## Li (Fm-3m)
Experimental results
unit cell: a = 4.4 Å, 21.4 Å³ per atom

## KSmPdO3 (C2/m, 294 K)
Experimental results
unit cell: 15.2 Å³ per atom

## HfAl2 (P63/mmc, powder)
Experimental results
unit cell: a = 5.24 Å, c = 8.67 Å

## LiBC4O8 (Pnma, 295 K)
Experimental results
unit cell: a = 6.36 Å, b = 7.6 Å, c = 13.17 Å, 11.4 Å³ per atom